- AlN (Fm-3m, powder): Pressure at which wurtzite AlN begins to turn into rocksalt AlN on compression at room temperature (1992 study); a kinetic barrier puts this onset above the equilibrium pressure: value (experimental) 22.9 GPa
- Rb (Im-3m, 300 K): Pressure at which bcc Rb transforms to fcc on compression at 300 K (fcc is the stable phase above it; uncertainty 0.3 GPa): value (experimental) 7.6 GPa
- Bi2Te3 (R-3m, powder, rhombohedral tetradymite type): electronic topological transition within the rhombohedral phase: value (experimental) 3.2 GPa
- Mg3Sb2 (P-3m1, powder, 295 K): Zero-pressure bulk modulus of trigonal Mg3Sb2, from a second-order Birch-Murnaghan fit (K' fixed at 4) of cell volume against hydrostatic pressure below the 7.8 GPa transition, at room temperature: value (experimental) 38 GPa
- Lu (P63/mmc, 295 K): Upper pressure limit of the Sm-type (R-3m) phase that hcp Lu forms under compression: pressure at which it gives way to double-hcp at room temperature, on increasing pressure; uncertainty ±5 GPa: value (experimental) 45 GPa
- BaFI (P4/nmm, powder, 295 K): Linear modulus along the c axis under hydrostatic pressure (not uniaxial stress), -dP/dln(c) at zero pressure, from a Murnaghan fit up to 34 GPa at room temperature; positive means c shrinks under compression (uncertainty 10 GPa): value (experimental) 70 GPa
- AgInTe2 (I-42d): Pressure at which the chalcopyrite (I-42d) phase of AgInTe2 starts to reappear on decompression from the cation-disordered orthorhombic Cmcm high-pressure phase (not R3m or P-4m2), which forms at 3-4 GPa on compression: value (experimental) 0.55 GPa
- CoSi2 (Fm-3m): Pressure at which CoSi2 is reported to change from a cubic to an orthorhombic cell on compression: value (experimental) 13 GPa
- MgTa2O6 (P42/mnm, 295 K): Pressure above which trirutile MgTa2O6 undergoes its first phase transition on compression at room temperature, accompanied by softening of the internal nu11 (Eg) Raman mode; an approximate onset, reported as above 10 GPa: value (experimental) 10 GPa
- C22H12S2 (P21, powder): Hydrostatic pressure at which the linear compressibilities of DNTT along a and b become equal (a is the more compressible below it, b above it): value (experimental) 0.15 GPa
- LiH2N (I-4, powder): Pressure near which diffraction peaks of an intermediate phase appear on compressing tetragonal (I-4) alpha-LiNH2, alongside those of the alpha and high-pressure beta phases (approximate): value (experimental) 12 GPa
- InSe (C2/m, powder): Zero-pressure bulk modulus B0 of monoclinic InSe, the starting phase, from one equation-of-state fit (B0' = 5.4) that also covers its continuous change to a tetragonal form at 19 GPa. It is the absolute value, lower than the 51.2 GPa listed for rocksalt InSe: value (experimental) 44 GPa